The band gap in CsHgBr₃ amounts to 3.0 eV.

HfNCl has a band gap of 3.5 eV.

For Hf0.3Ti0.7Se2, Eg = 0.1 eV.

Hf₃Ge is a metallic conductor, and has no band gap.

Hf₃SeS₅ is a semiconductor whose band gap is approximately 1.73 eV.

For HfV₂, the band gap is zero.